CuGa0.3Al0.7O2 is characterized by a band gap of 2.1 eV.

Ca₅Al₂Sb₆ is characterized by a band gap of 0.5 eV.

What is the band gap of Cu₄Al₃? It has none, as it is a metal.

Another example is Gd₃Ga₃Al₂O₁₂, with a band gap of 5.96 eV.

The band gap in calcium thioaluminate amounts to about 4.63 eV.

TaAl is a metallic conductor, and has no band gap.

Al₂₃O₂₇N₅ is characterized by a band gap of 6.2 eV.

The band gap of C12A7 is 7.0 eV.

Al0.44In0.56P is a semiconductor. Its band gap is 2.33 eV.

CeAl₄Ni is a metallic conductor, and has no band gap.